Cs3Bi2Br9
Gap: 2.54 eV

CsInSn2S6
Gap: 2.47 eV

CsVO3
Gap: 3.1 eV

Cs2NaLu0.995Ce0.005Br6
Gap: 6.46 eV

CsSn0.28Ge0.72Br3
Gap: 2.3 eV

Cs2SnGeBr6
Gap: 1.9 eV